Table 8. Bandgap of some solids
Material	$E_g$ (eV)
(TaSe₄)₂I	0.26
LiNb0.94Ta0.06O3	3.87
TaON (P21/c)	2.4
LiNb0.3Ta0.7O3	4.09
chromium(III) tantalate	2.82
Ta₃PbS₆	0
tantalum diboride	0
CoTa₂	0
TaNi₂Al	0
tantalum phosphide (TaP)	0